$E_g$(BiOBr0.375I0.625) = 1.76 eV. What is the band gap of Te₂I? It is about 0.69 eV. Cs₃Sb₂I₉ has a 2.04 eV band gap. Cs₃Bi₂I₆Br₃ exhibits a band gap of about 2.05 eV. Pb3.0SBr2.6I1.5 exhibits a band gap of 2.33 eV. The conduction band of TlPbI₃ lies around 2.3 eV above its valence band.